Measurements on GdScGe (I4/mmm) yield a saturation moment per atom of 2.467 μB. By experiment, one obtains for Fe0.5Cu0.5Cr2S4 (F-43m, 4 K) a saturation moment per atom of 0.4571 μB. Measurements on La0.8Pb0.2MnO3 (R-3c) yield a saturation moment per atom of 0.688 μB. Measurements on CeTe1.85 (P4/nmm, along c, 2 K) yield a saturation moment per atom of 0.3684 μB. By experiment, one obtains for MnNb4S8 (P63/mmc, 2H-NbS2 intercalate with 2a x 2a Mn superstructure, 2 K) a saturation moment per atom of 0.3231 μB. By experiment, one obtains for EuRhAl4Si2 (P4/mmm, tetragonal ordered KCu4S3-type, 1.8 K) a saturation moment per atom of 0.875 μB. By experiment, one obtains for CoPt3 (Fm-3m) a saturation moment per atom of 0.625 μB. By experiment, one obtains for CoRuFeSi (F-43m, 5 K) a saturation moment per atom of 1.2 μB. Measurements on Er (P63/mmc) yield a saturation moment per atom of 9.1 μB. Measurements on Co2TiSn (Fm-3m) yield a saturation moment per atom of 0.49 μB. By experiment, one obtains for Co1.5FeTi0.5Al (Fm-3m, 10 K) a saturation moment per atom of 0.645 μB. Measurements on CrSiTe3 (R-3, 2 K) yield a saturation moment per atom of 0.572 μB. By experiment, one obtains for La2MnNiO6 (P21/c, powder, cation-ordered double perovskite, 5 K) a saturation moment per atom of 0.45 μB. By experiment, one obtains for MnNiCuSb (F-43m, powder, LiMgPdSb-type cubic Heusler, 5 K) a saturation moment per atom of 0.9625 μB. By experiment, one obtains for TiFeCoSi (F-43m) a saturation moment per atom of 0.3108 μB. Measurements on Ca3CoRhO6 (R-3c) yield a saturation moment per atom of 0.3636 μB. Measurements on CrFe2Si (Fm-3m, polycrystal, 5 K) yield a saturation moment per atom of 0.5125 μB. By experiment, one obtains for YbOCl (R-3m, layered trigonal R-3m, along c, 1.8 K) a saturation moment per atom of 0.5333 μB. Measurements on FeCo2Si (Fm-3m) yield a saturation moment per atom of 1.468 μB. By experiment, one obtains for CoFeMnGa (F-43m, 5 K) a saturation moment per atom of 0.8025 μB. Measurements on Ga2.84Ge0.16Fe (P42/mnm) yield a saturation moment per atom of 0.02175 μB. By experiment, one obtains for FeCoNiPt (Fm-3m, 50 K) a saturation moment per atom of 1.452 μB. By experiment, one obtains for Mn0.2417Fe0.725Ga0.3333 (P63/mmc, 5 K) a saturation moment per atom of 1.469 μB. By experiment, one obtains for GdCo10Mo2 (I4/mmm, 4.2 K) a saturation moment per atom of 0.1462 μB. Measurements on EuNi5As3 (Cmcm, orthorhombic LaCo5P3-type) yield a saturation moment per atom of 0.81 μB. Measurements on GaV4S8 (R3m, 4.2 K) yield a saturation moment per atom of 0.05538 μB. Measurements on Co2MnGa (Fm-3m, L2_1 full Heusler, 50 K) yield a saturation moment per atom of 0.975 μB. By experiment, one obtains for CeMnSi2 (Cmcm, powder, 4.2 K) a saturation moment per atom of 0.5 μB. By experiment, one obtains for CeNi1.712As2 (I4/mmm, along c, 2 K) a saturation moment per atom of 0.2886 μB. By experiment, one obtains for PrAlGe (I41md, along c, 2 K) a saturation moment per atom of 0.8167 μB. Measurements on Mn5PB2 (I4/mcm, polycrystal, 5 K) yield a saturation moment per atom of 0.6675 μB. Measurements on FeGe (P213, film, cubic B20, 5 K) yield a saturation moment per atom of 0.462 μB.